Energy gap
- NdZnAsO: 1.9 eV
- Be0.6Zn0.4O: 5.01 eV
- Ca2.5Sr0.5Ti2O7: 3.9 eV
- cupric selenite (CuSeO3): 3.9 eV